Gap
- Cu₆PS₅Cl: 2.22 eV
- P (black): 0.3 eV
- InPS₄: 3.44 eV
- RhP: 0 eV